$E_g$(BaSrInO3F) = 4.08 eV. The conduction band of Rb2Ba(MoO4)2 lies approximately 4.4 eV above its valence band. What is the band gap of BaPd2As2? It has none, as it is a metal. BaGa2SiS6 has a wider band gap (3.75 eV) than Ba3SiO (0.62 eV). With a band gap of about 2.22 eV, Ba2ZnCu2(SeO)2 is a semiconductor.